Cd(SbO3)2 is a wide-gap material with a band gap of 3.48 eV.

Another example is Na6CdS4, with a band gap of 2.92 eV.

CsCdBr3 has a 4.1 eV band gap.

It takes 2.57 eV to lift an electron across the band gap of CsCdDySe3.

The band gap of CdS (wurtzite) (2.42 eV) is narrower than that of Al2CdSe4 (2.95 eV).

Another example is Cd0.9432Zn0.0568Te, with a band gap of approximately 1.55 eV.

Another example is Cd4SiSe6, with a band gap of approximately 1.95 eV.

CdDy2S4 is a semiconductor with a band gap of 2.5 eV.

Consider CsCdSmSe3, which has a band gap of 2.47 eV.